The band gap is 0 eV for ZrNb6, 0 eV for NbPS, 0 eV for NbNi2Sn, 0 eV for diniobium nitride (Nb2N), 3.22 eV for LaNb3O9, 0 eV for Nb2Se3, 0 eV for NdAl4Ge2Au, 2.6 eV for NdSF, 3.65 eV for Li2Nd2Ti3O10 and 0 eV for neodymium monoxide.